The band gap is 0.99 eV for CuInS0.4Se1.6, 1.0 eV for Cs4CuSb2Cl12, 2.95 eV for KThCuS3, 2.21 eV for Cu2MnGeS4, 2.22 eV for Cu1.93Zn0.98Si1.03Se4, 1.7 eV for RbHfCuS3, 2.06 eV for Cu3PS3Se, 0 eV for LaCu6, 0.9 eV for CuGe2P3 and 3.2 eV for CuCrO2.